Task: give the experimental result for NaNO2 (Imm2, 30 K).
Answer: unit cell a = 3.5 Å, b = 5.38 Å, c = 5.52 Å, 13.0 Å³ per atom

Task: give the experimental result for Sr3V2O8 (R-3m, powder).
Answer: unit cell a = 5.62 Å, c = 20.1 Å